BiOI exhibits a band gap of 1.79 eV.

SrBiClO₂ has a band gap of about 3.5 eV.